Bismuthyl bromide exhibits an energy gap of 2.75 eV.

The accepted value for the energy gap of Rb2SnBr3Cl3 is 3.14 eV.

The energy gap of Cs1.96K0.04AgBiBr6 is 1.75 eV.

The conduction band of caesium cadmium bromide (CsCdBr3) lies 4.1 eV above its valence band.